Laboratory data

C5H5NOS2 (Pbca, 298 K) | lab-measured | unit cell a = 7.2 Å, b = 23.65 Å, c = 7.94 Å, 12.1 Å³ per atom
Ti3Si0.25Ge0.75C2 (P63/mmc) | lab-measured | unit cell a = 3.09 Å
Bi6P4PbO20 (P-1) | lab-measured | unit cell 13.7 Å³ per atom
LaNi0.9Cr0.1O3 (R-3c, 298 K) | lab-measured | unit cell a = 5.47 Å, c = 13.2 Å
MgB1.85C0.15 (P6/mmm) | lab-measured | unit cell a = 3.05 Å, c = 3.52 Å
C6H7O3F (P21, 150 K) | lab-measured | unit cell 8.9 Å³ per atom
C20H17N3O3 (P1, 293 K) | lab-measured | unit cell 10.4 Å³ per atom
Bi1.5Mg0.525Fe0.225Ta1.5O7 (Fd-3m, cubic pyrochlore) | lab-measured | unit cell a = 10.52 Å
Na2Te3Mo3O16 (C2, 153 K) | lab-measured | unit cell 14.0 Å³ per atom
C7H4N2O2Se (P21, 273 K) | lab-measured | unit cell 12.5 Å³ per atom
C3H3O (C2/m, 293 K) | lab-measured | unit cell 9.2 Å³ per atom
LaYbSe3 (Cmcm) | lab-measured | unit cell a = 4.06 Å, b = 13.09 Å, c = 9.93 Å
H2C2O (P21, 154 K) | lab-measured | unit cell 10.5 Å³ per atom
PdSO4 (C2/c) | lab-measured | unit cell a = 7.84 Å, b = 5.18 Å, c = 7.91 Å
MnFeCoSi (F-43m, polycrystal, 295 K) | lab-measured | unit cell a = 5.66 Å
Sr0.33Ca0.67Fe2As2 (I4/mmm, 250 K) | lab-measured | unit cell a = 3.91 Å, c = 11.99 Å